composition & method & unit cell \\
\hline
C9H7S7 (P-1, 123 K) & experiment & 13.7 Å³ per atom \\
MgTe(H4O3)3 (R3) & experiment & a = 9.03 Å, c = 8.98 Å \\
NbMo (Im-3m) & experiment & a = 3.21 Å \\
NbGe2 (P6222) & experiment & a = 4.96 Å, c = 6.78 Å \\
Ti0.21Hf0.18Zr0.18Nb0.20V0.23 (Im-3m, BCC solid solution) & experiment & a = 3.36 Å \\
BaBiO3 (C2/m) & experiment & 16.5 Å³ per atom \\
RbNiF3 (Pm-3m) & experiment & a = 4.07 Å \\
La2Zr2O7 (Fd-3m, polycrystal) & experiment & a = 10.81 Å \\
Re4Cl8O9 (P-1) & experiment & 21.6 Å³ per atom \\
LiV2O4 (Fd-3m, 295 K) & experiment & a = 8.24 Å, 10.0 Å³ per atom \\
CeZnSi (P6/mmm) & experiment & c = 4.24 Å \\
Mg0.96Cu0.04Al2O4 (Fd-3m, cubic spinel, 300 K) & experiment & a = 8.09 Å \\
CuVP2S6 (C2) & experiment & a = 5.95 Å, b = 10.3 Å, c = 6.69 Å \\
HoHSO5 (P21/c, 100 K) & experiment & 10.9 Å³ per atom \\
C3H5O2N9 (P21/c, 173 K) & experiment & 9.9 Å³ per atom \\
VNbO4 (P42/mnm, powder, rutile) & experiment & a = 4.7 Å, c = 3.03 Å \\
BaCe2ZnS5 (I4/mcm) & experiment & a = 7.91 Å, c = 13.66 Å, 23.7 Å³ per atom \\
CeCuGe (P63/mmc, powder, 15 K) & experiment & a = 4.29 Å, c = 7.93 Å \\
Gd(CuSi)2 (I4/mmm, polycrystal, 20 K) & experiment & c = 9.99 Å \\
La3BCCl3 (P21/m) & experiment & 22.1 Å³ per atom \\
NdOF (Pnma) & experiment & a = 6.32 Å, b = 3.82 Å, c = 6.99 Å \\
LiTi2O4 (Fd-3m, powder, spinel) & experiment & a = 8.4 Å \\
CdH14C5N2Cl4 (P212121, 291 K) & experiment & a = 5.85 Å, b = 13.34 Å, c = 15.4 Å, 11.6 Å³ per atom \\
Tb (P63/mmc) & experiment & a = 3.61 Å, c = 5.7 Å, 32.1 Å³ per atom \\
CaNb2O4 (Pbcm) & experiment & a = 5.05 Å, b = 11.9 Å, c = 5.84 Å, 12.5 Å³ per atom \\
B6C (Cmcm) & experiment & a = 5.69 Å, b = 8.88 Å, c = 9.1 Å, 8.2 Å³ per atom \\
C9H9BrNO (P-1, 296 K) & experiment & 10.7 Å³ per atom \\
Tb5Pt2In4 (Pbam, polycrystal, 295 K) & experiment & a = 8.01 Å, b = 18.12 Å \\
Ba3Ge16Rh4 (I4/mmm, 293 K) & experiment & a = 6.56 Å, c = 22.04 Å, 20.6 Å³ per atom \\
GeS (Pnma) & experiment & a = 10.47 Å, b = 3.64 Å, c = 4.3 Å, 20.5 Å³ per atom \\
Ho2Mo2C3 (C2/m) & experiment & 14.5 Å³ per atom \\
BeH2O2 (P212121, 245 K) & experiment & a = 4.54 Å, b = 4.63 Å, c = 7.04 Å, 7.4 Å³ per atom \\